Reported measurements

| compound | value [Se fraction x in Ag2Te1-xSex], experimental |
|---|---|
| Ag2Te (P21/c): Highest Se fraction x, among samples made in steps of 0.2, at which Ag2Te1-xSex keeps the monoclinic structure of Ag2Te when Se replaces Te; samples with x = 0.4 and above are orthorhombic, so the boundary lies between 0.2 and 0.4 | 0.2 |